Forbidden gap
- AsPd2: 0 eV
- LaIrAs: 0 eV
- ThNiAsN: 0 eV
- InAs0.76P0.24: 0.61 eV
- magnesium silicon arsenide (MgSiAs2): 1.83 eV
- germanium monoarsenide: 0.8 eV